{"formula": "BH5C5BrNF4 (C2/c, 273 K)", "source": "lab-measured", "unit cell": "12.44 Å³ per atom"}
{"formula": "SbH4NCl6 (C2/c)", "source": "lab-measured", "unit cell": "18.47 Å³ per atom"}
{"formula": "K3H(SeO4)2 (C2/c, powder, 295 K)", "source": "lab-measured", "unit cell": "a = 14.97 Å, b = 5.907 Å, c = 10.139 Å"}
{"formula": "C10H6Cl4GaNSe2 (P-1, 295 K)", "source": "lab-measured", "unit cell": "15.53 Å³ per atom"}
{"formula": "SrMnGe (P4/nmm, powder)", "source": "lab-measured", "unit cell": "c = 7.482 Å"}
{"formula": "MnC5O5 (C2/c)", "source": "lab-measured", "unit cell": "15.26 Å³ per atom"}
{"formula": "K5CuAs2 (P63/mmc)", "source": "lab-measured", "unit cell": "a = 5.377 Å, c = 18.771 Å, 29.38 Å³ per atom"}
{"formula": "NaAlSi2O6 (C2/c, 122 K)", "source": "lab-measured", "unit cell": "10.03 Å³ per atom"}
{"formula": "C6H10Cl4N4Pt (P-1, powder, 293 K)", "source": "lab-measured", "unit cell": "c = 7.333 Å"}
{"formula": "Y5GaCo5 (Cmcm)", "source": "lab-measured", "unit cell": "a = 4.123 Å, b = 10.289 Å, c = 20.539 Å, 19.80 Å³ per atom"}
{"formula": "Tl2Te (C2/c, 293 K)", "source": "lab-measured", "unit cell": "32.68 Å³ per atom"}
{"formula": "Cu0.75Pd0.25 (Fm-3m)", "source": "lab-measured", "unit cell": "a = 3.694 Å"}
{"formula": "GdNi0.63Sb2 (P4/nmm, 298 K)", "source": "lab-measured", "unit cell": "a = 4.31 Å, c = 9.397 Å"}
{"formula": "Ga4HCl6 (Pmn21, 150 K)", "source": "lab-measured", "unit cell": "a = 14.193 Å, b = 9.274 Å, c = 8.084 Å, 24.18 Å³ per atom"}
{"formula": "CoS (P63mc, nanostructure)", "source": "lab-measured", "unit cell": "a = 3.72 Å, c = 6.16 Å"}
{"formula": "FeSb2O4 (P42/mbc)", "source": "lab-measured", "unit cell": "a = 8.612 Å, c = 5.917 Å"}
{"formula": "TlSbF4 (P21/c)", "source": "lab-measured", "unit cell": "18.04 Å³ per atom"}
{"formula": "CuFe0.9939Mn0.0061O2 (R-3m, 3-layer polytype)", "source": "lab-measured", "unit cell": "a = 3.036 Å, c = 17.167 Å"}
{"formula": "In (I4/mmm)", "source": "lab-measured", "unit cell": "c = 4.945 Å"}
{"formula": "TiO (C2/m, polycrystal)", "source": "lab-measured", "unit cell": "c = 5.862 Å"}
{"formula": "C5H6S2 (P-1, 120 K)", "source": "lab-measured", "unit cell": "11.13 Å³ per atom"}
{"formula": "TcH12SN5O6F (P21/c, 200 K)", "source": "lab-measured", "unit cell": "9.48 Å³ per atom"}
{"formula": "Sr4MnIrO8 (I4/mmm)", "source": "lab-measured", "unit cell": "a = 3.861 Å, c = 12.536 Å"}
{"formula": "MnH14C5O8 (C2/c, 293 K)", "source": "lab-measured", "unit cell": "8.76 Å³ per atom"}
{"formula": "Mn5O8 (C2/m, powder, 298 K)", "source": "lab-measured", "unit cell": "a = 10.372 Å, b = 5.733 Å, c = 4.86 Å"}
{"formula": "Ca0.888La1.112Mn1.162Ru0.838O6 (Pnma, 300 K)", "source": "lab-measured", "unit cell": "a = 5.51 Å, b = 7.755 Å, c = 5.482 Å"}
{"formula": "TbNiAl3 (Pnma, polycrystal)", "source": "lab-measured", "unit cell": "c = 10.633 Å"}
{"formula": "Mn2O3 (Ia-3)", "source": "lab-measured", "unit cell": "a = 9.408 Å, 10.41 Å³ per atom"}
{"formula": "TiFeO3 (R-3)", "source": "lab-measured", "unit cell": "a = 5.088 Å, c = 14.091 Å, 10.53 Å³ per atom"}
{"formula": "Al3Bi5Cl12 (R-3c)", "source": "lab-measured", "unit cell": "a = 11.86 Å, c = 30.1 Å, 30.56 Å³ per atom"}
{"formula": "C10H8Br2N2Zn (P-1, 212 K)", "source": "lab-measured", "unit cell": "12.95 Å³ per atom"}
{"formula": "C (P63/mmc, monolayer, graphene monolayer)", "source": "lab-measured", "unit cell": "a = 2.452 Å"}